Experimental results

formula	unit cell (experimental)
CoP3 (Im-3, nanostructure)	a = 7.711 Å
AgC6O4N2H14Cl (P21/m, 150 K)	9.09 Å³ per atom
K2C2 (I41/acd, powder, 10 K)	a = 7.569 Å, c = 14.521 Å
NaAlP2S6 (Fdd2)	a = 8.04 Å, b = 10.945 Å, c = 20.88 Å
NbN (P63/mmc, hexagonal epsilon)	a = 2.96 Å, c = 11.27 Å
Th3P4 (I-43d)	a = 8.6 Å, 22.72 Å³ per atom
Zn(CN)2 (Pn-3m, powder, cubic, CN disordered, 14 K)	a = 5.923 Å
LuTiSi (P4/nmm, powder)	c = 7.379 Å
K2Zn3SiAs4 (I4/mmm, 173 K)	a = 4.061 Å, c = 14.258 Å
Th2Ag (I4/mcm)	a = 7.591 Å, c = 5.844 Å, 28.06 Å³ per atom
Co3Ti (Pm-3m, 295 K)	a = 3.612 Å
C36H22F10 (P-1, 183 K)	a = 6.062 Å, b = 8.22 Å, c = 14.48 Å
LiV2O5 (Cmcm)	a = 3.602 Å, b = 9.905 Å, c = 11.242 Å
Ba2NiTeO6 (R-3m, ceramic, trigonal R-3m perovskite-like)	a = 5.787 Å, c = 28.547 Å
Co2Ni0.2Al0.8O4 (Fd-3m, nanostructure)	a = 8.045 Å
Cu3H9C18S3N9O16 (R-3, 293 K)	a = 21.536 Å, c = 13.223 Å, 15.26 Å³ per atom
Fe3P (I-4, tetragonal schreibersite-type, 300 K)	a = 9.11 Å, c = 4.463 Å
La2CuO4 (Fmmm)	a = 5.365 Å, b = 5.409 Å, c = 13.17 Å, 13.65 Å³ per atom
Na5LaW4O16 (I41/a, 300 K)	a = 11.633 Å, c = 11.543 Å, 15.02 Å³ per atom
HgTe (F-43m)	a = 6.447 Å, 33.50 Å³ per atom
UOSe (P4/nmm)	a = 3.904 Å, c = 6.981 Å
C3H2O (P21/c, 193 K)	9.44 Å³ per atom
CeRu4As12 (Im-3, filled skutterudite, LaFe4P12 type)	a = 8.5 Å
SrAl4 (I4/mmm)	a = 4.45 Å, c = 11.187 Å